What is the forbidden gap of dimagnesium cobalt pentahydride? It is 2.0 eV.

Magnesium thioaluminate is characterized by a forbidden gap of 4.14 eV.